{"formula": "Fe5SiB2 (I4/mcm): Relative change of the saturation magnetization of Fe5SiB2 with hydrostatic pressure, dlnM/dp (negative: the magnetization falls under compression, by 1.5% per GPa)", "source": "measured", "value [1e-2 1/GPa]": -1.5}